Table 7. Band gap of some solids
Material	E_g (eV)
Cu2ZnSn0.3Ge0.7S4	1.98
BaPrCuS3	2.1
ytterbium monosulfide	1.0
Na2CuSbS3	1.8
Mg(ScS2)2	3.0
C2H8CdI2N4S2	3.83